Experimental results

- PbCu(SeO4)(OH)2 (P21/m, linarite-type monoclinic, P21/m setting, 110 K): unit cell (experimental) a = 4.748 Å
- CaFe0.14Co1.86Ge2 (I4/mmm): unit cell (experimental) a = 4 Å, c = 10.32 Å